formula	value (measured) [GPa]
AlH3 (R-3c, powder, 295 K): Approximate pressure at which the c/a ratio of alpha-AlH3 shows a reversible anomaly, with no jump in volume, on room-temperature compression; the author attributes it to the onset of a subtle monoclinic distortion, which other studies have not confirmed	2.5
BN (R3m): Elastic constant C11 of BN in the P63/mmc structure (hBN, AA' stacking) at room temperature; the value of that phase itself, not a difference from R3m	811
ZrO2 (P42/nmc, nanostructure): pressure at which the tetragonal structure begins a continuous change towards cubic fluorite, at room temperature	8
CaO (Fm-3m, powder, 685 K): Zero-pressure bulk modulus of CsCl-type (B2, Pm-3m) CaO, formed from rocksalt under pressure, at 685 K: 128 ± 20 GPa from a fit to high-pressure volumes with K' fixed at 4, against 140 GPa for the same phase at 295 K	128
CdTe (Fm-3m): Pressure at which rock-salt Cd0.90Zn0.10Te (10% of the Cd replaced by Zn) transforms to the orthorhombic Cmcm phase on compression, the upper limit of the rock-salt phase's range	13
KBe2BO3F2 (R-3c, powder, 295 K): Zero-pressure bulk modulus of the R-3c phase, from a second-order Birch-Murnaghan fit to its volume under hydrostatic pressure up to 10.2 GPa, where nearly all the compression is along c	31
Nb3Cl8 (P-3m1, trigonal P-3m1 to monoclinic C2/m): P-3m1 to C2/m, approximate	8
Pd (Fm-3m, powder, 300 K): Zero-pressure bulk modulus B0 = -V dP/dV of fcc Pd, from a third-order Birch-Murnaghan fit to volumes measured over 0-80 GPa at room temperature (V0 = 14.72 A^3/atom, B0' = 5.3)	190
In2O3 (Ia-3, powder): Zero-pressure bulk modulus, -V dP/dV, of cubic In2O3 from its volume decrease under quasi-hydrostatic compression at room temperature (second-order Birch-Murnaghan fit, B0' fixed at 4; uncertainty 10 GPa)	184
Nb2AlC (P63/mmc, powder): Volume response of Nb2AlC to quasi-hydrostatic pressure, as the zero-pressure bulk modulus -V dP/dV from compression in a diamond anvil cell (positive means the cell shrinks under pressure)	209
LiH2N (I-4): Pressure at which tetragonal (I-4) alpha-LiNH2 begins to transform to the high-pressure beta phase on compression (approximate; the transition is complete at about 14 GPa)	12
Xe (P63/mmc, 295 K): Approximate pressure at which the gradual fcc-to-hcp transition of Xe is complete (hcp volume fraction about 100%) on compression at room temperature	80
CaO (Fm-3m, powder, 584 K): Zero-pressure bulk modulus of CsCl-type (B2, Pm-3m) CaO at 584 K, 132 ± 20 GPa from a fit to high-pressure volumes with K' fixed at 4; rocksalt CaO has 122 GPa at 584 K (K' fixed at 3.6) in the same study	132
Al2SiO5 (Pnma): Zero-pressure axial modulus K of sillimanite's 7.48 Å axis (a in Pbnm, c in Pnma) under hydrostatic pressure to 8.5 GPa, from a Birch-Murnaghan fit to the cubed length (K' = 2.1); the axis shortens by the fraction 1/(3K) per GPa	163
SrTe (Fm-3m): Pressure at which SrTe transforms from rocksalt (B1) to the CsCl type (B2, Pm-3m) on compression; rocksalt is the stable phase below it	12
C5H12O4 (I-4): Pressure of the first-order transition of pentaerythritol on compression from tetragonal I-4 (phase I) to orthorhombic Pnn2 (phase II), with a volume change of about 0.5%	4.8
Rb2S (Fm-3m, powder): Upper limit on the pressure at which cubic antifluorite Rb2S transforms to the anticotunnite structure (Pnma) on compression at room temperature; the transition lies somewhere between 1 bar and this pressure	0.7
CaSnSiO5 (C2/c, monoclinic C2/c to triclinic): monoclinic to triclinic transition	4.95
GaCuSe2 (I-42d): Pressure at which chalcopyrite (I-42d) CuGaSe2 transforms on compression from tetrahedral to octahedral (rock-salt-type) coordination, uncertainty 0.5 GPa; no Cu/Ga ordering is reported for the high-pressure phase	13.6
OsO2 (P42/mnm): Pressure at which a rutile OsO2 crystal turns from metallic to insulating on compression, judged from resistance against temperature; its resistance rises with pressure (measured from 10 to 80 GPa; the crystal structure was not checked under pressure)	44
AlP (F-43m): Pressure at which zinc-blende AlP transforms to its high-pressure phase under compression	14
CaSi2 (R-3m, 295 K): Pressure above which rhombohedral (R-3m) CaSi2 is found in the trigonal P-3m1 structure on compression at room temperature (the trigonal phase is seen from 9 to 16 GPa)	9
Rb (Im-3m, polycrystal, 10 K): Pressure at which bcc Rb transforms to fcc on compression at 10 K (fcc is the stable phase above it; uncertainty 1 GPa)	8.9
SrGeO3 (Pm-3m, powder, 295 K): Highest pressure reached in X-ray diffraction (22 to 55 GPa), up to which SrGeO3 stays a cubic perovskite with no tetragonal or orthorhombic distortion seen; a lower bound on any transition pressure, not a transition	55
Nb (Im-3m, powder): Approximate pressure up to which the measured pressure-volume curve of bcc Nb shows no discontinuity; this is the limit of the experiments, a lower bound for any transition with a volume jump, and not a transition pressure	150
TiC (Fm-3m, film): Hardness of an epitaxial TiN(001)/TiC0.5(001) superlattice at a bilayer period of 6 nm, where it is enhanced in a series of periods from 1.5 to 30 nm; 1.4 times that of pure TiN and 1.1 times that of the pure carbide (the carbide layers are carbon-deficient)	34
Y2O3 (Ia-3, nanostructure): Zero-pressure bulk modulus B0 = -V dP/dV of cubic Y2O3 in 37 nm particles, from a third-order Birch-Murnaghan fit of volume against pressure up to 12 GPa with B0' = 3 (uncertainty 7 GPa)	144
CeO2 (Fm-3m, powder, cubic fluorite): onset of cubic fluorite to orthorhombic transition on compression	26
BN (P63mc, polycrystal, 295 K): Longitudinal-wave elastic modulus of polycrystalline zinc blende BN at room temperature (945 ± 3 GPa), against 930 ± 18 GPa for wurtzite BN measured the same way; going from wurtzite to zinc blende leaves it unchanged within the error	945
La2Zr2O7 (Fd-3m, powder): Onset pressure of the transition from cubic pyrochlore to a disordered, distorted cotunnite-type phase on compression at room temperature	21